The band gap in ZnLa2Se4 amounts to 1.86 eV. LaMg3 is a metallic conductor, and has no band gap. What is the band gap of LaPd2Si2? It has none, as it is a metal. LaSi10 has a band gap of 0 eV. It is a metal. Ir3La has a band gap of 0 eV. It is a metal. Lanthanum oxyiodide (LaOI) is a wide-gap material whose band gap is about 4.82 eV.